The accepted value for the bandgap of ytterbium orthovanadate (YbVO4) is 3.79 eV.

AgIn0.95Sn0.05O2 is known to have a bandgap of approximately 2.05 eV.

Strontium indium oxide (SrIn2O4) ($E_g$ = 3.6 eV) is a wide-gap material.

$E_g$(cesium metavanadate) = 3.1 eV.

The valence and conduction bands of Cd0.5Ca0.5O are separated by approximately 2.83 eV.

CdLa2O2Se2 is a wide-gap material. Its bandgap is 3.3 eV.